Pb₃Zr₅ is a metal, with no gap. $E_g$(PbBiO₂Cl) = 2.55 eV. PbSbO₂I exhibits a gap of around 2.48 eV. Another example is PbBi₂Se₄, with a gap of 0.32 eV. Pb₂MoO₅ is a wide-gap material with a gap of about 4.25 eV. For PbTe0.65Se0.35, the gap is 0.3 eV. It takes 3.0 eV to lift an electron across the gap of Pb₂Ti₄O₉F₂. PbMo₆Se₈ is a metallic conductor, and has no gap. The accepted value for the gap of Pb₄SeBr₆ is around 1.6 eV. $E_g$(GePb₄Se₅) = 0.35 eV.